Take the band gap of Ba2AlSbS5 to be approximately 2.57 eV. Another example is BaGe2, with a band gap of 1.0 eV. LiBa2InS4 is known to have a band gap of approximately 3.05 eV. The band gap of BaBiBS4 is about 2.34 eV. The band gap of BaV2SeO8 (2.13 eV) is narrower than that of Ba2Mg(BO2)6 (6.97 eV).